Measurements on YTaO4 (P2/c, powder, M' monoclinic, 298 K) yield a standard entropy of 115.6 J/(mol K).

Measurements on Ho(HO)3 (P63/m, 298.15 K) yield a standard entropy of 130 J/(mol K).

By experiment, one obtains for RbBrO3 (R3m, 298.15 K) a standard entropy of 161.1 J/(mol K).

Measurements on KClO3 (P21/m, 298.15 K) yield a standard entropy of 143.1 J/(mol K).